Some typical values of the band gap are 1.11 eV for Ag3SI (β) and 2.2 eV for CuPS3.